Task: give the experimental result for PbF2 (Pnma, powder, cotunnite (alpha), 300 K).
Answer: bulk modulus 72 GPa